| Material | E_g (eV) |
|---|---|
| Pb4(BO3)2SO4 | 3.65 |
| Ba2InO3F | 4.28 |